Experimental results

CsCuZrTe3 (Pnma, 293 K) | measured | unit cell a = 10.949 Å, b = 4.136 Å, c = 16.904 Å
Gd2AlGe3 (Pnma, polycrystal) | measured | unit cell a = 6.803 Å, b = 4.228 Å, c = 17.817 Å
BaCeO3 (Pnma) | measured | unit cell a = 6.252 Å, b = 8.791 Å, c = 6.227 Å, 17.11 Å³ per atom
AsSeI (P21/c) | measured | unit cell 30.09 Å³ per atom